Cu2.09Zn1.06Ge0.95Se4 is a semiconductor whose bandgap is about 1.31 eV.

Mn₃Ge has no bandgap: it is a metal.